LaGdCuO₄ is a semiconductor. Its gap is 1.8 eV.

For Cu₆Ge₆O₁₈, the gap is 3.47 eV.

Samarium cuprate (Sm₂CuO₄) (Eg = 1.2 eV) is a semiconductor.

The gap of BaBiClO₂ (3.71 eV) is narrower than that of lithia (Li₂O) (8.0 eV).

Y₄S₃(Si₂O₇) exhibits a gap of 3.6 eV.